Forbidden gap
- osmium disilicide (OsSi2): 1.4 eV
- Sb2Os: 0.2 eV
- osmium sesquisilicide (Os2Si3): 2.3 eV
- Ca2FeOsO6: 1.2 eV